Consider Tl₂Hg₃Se₄, which has a bandgap of approximately 1.57 eV. Tl₂GeSe₃ is known to have a bandgap of 1.7 eV. Cu₂Tl₂SnS₄ (Eg = 1.4 eV) is a semiconductor. LaTl₃ has no bandgap: it is a metal. The bandgap of Tl₂Au₄S₃ is approximately 1.63 eV. Tl₂TeBr₆ exhibits a bandgap of approximately 2.06 eV.